The bandgap of yttrium palladium bismuthide (0.1 eV) is narrower than that of palladium sulfide (1.6 eV).

Pd2Se is a metal (Eg = 0 eV).

EuPd2Sb2 has a bandgap of 0 eV. It is a metal.